Values from experiment

Measurements on LiFePO4 (Pnma, against α-iron, at room temperature, by Mössbauer spectroscopy, on a powder, for Fe) yield an isomer shift of 1.232 mm/s.
By experiment, one obtains for SbI3 (R-3, against InSb, by Mössbauer spectroscopy, for Sb) an isomer shift of -7.67 mm/s.
Measurements on FeSe (P4/nmm, against α-iron, at 299.5 K, by Mössbauer spectroscopy, on single crystals, for Fe) yield an isomer shift of 0.45 mm/s.
By experiment, one obtains for NaFeO2 (R-3m, roughly, against α-iron, at 295 K, by Mössbauer spectroscopy, on a powder, for Fe) an isomer shift of 0.36 mm/s.
By experiment, one obtains for FePO4 (P3121, against α-iron, at room temperature, by Mössbauer spectroscopy, on a powder, for Fe) an isomer shift of 0.261 mm/s.
By experiment, one obtains for KFe(SO4)2 (C2/m, at 295 K, by Mössbauer spectroscopy, for Fe) an isomer shift of 0.48 mm/s.
Measurements on Sn (I41/amd, against BaSnO₃, at room temperature, by Mössbauer spectroscopy, on a bulk sample, for Sn) yield an isomer shift of 2.56 mm/s.
Measurements on YFeO3 (Pnma, against α-iron, at room temperature, by Mössbauer spectroscopy, on a powder, for Fe) yield an isomer shift of 0.36 mm/s.